CsSnCl1.5Br1.5 possesses a bandgap of 2.26 eV. Cs₂PbI₂Cl₂ possesses a bandgap of 3.04 eV. For Ba₃FeS₄Cl, the bandgap is approximately 1.65 eV. Potassium tetrachloropalladate (K₂PdCl₄) is characterized by a bandgap of 1.83 eV.